ZnDy2S4 exhibits a band gap of 3.1 eV. The band gap in ZnCN2 amounts to around 4.32 eV. K2ZnSn2Se6 has a wider band gap (1.71 eV) than ZnGaTe2 (1.2 eV).